| Compound | $E_g$ (eV) |
|---|---|
| Cs3Bi2Br4.48Cl4.52 | 2.78 |
| Ag6PS5Cl | 2.01 |
| Ca3Fe2Cl2O5 | 2.08 |
| BaBiClO2 | 3.71 |